Band gap
- TaSi2: 0 eV
- Ta2Re3: 0 eV
- LiNb0.3Ta0.7O3: 4.09 eV
- Li3TaO4: 4.65 eV
- YTaO4: 5.1 eV
- KTaO3 (perovskite): 3.57 eV
- RuSiTa: 0 eV
- PbS3Ta: 0 eV
- CuTaN2: 1.5 eV
- Ta3Pd3Te14: 0 eV